IrP₂ has a band gap of 1.1 eV.

It takes 2.19 eV to lift an electron across the band gap of Cs₂MnP₂Se₆.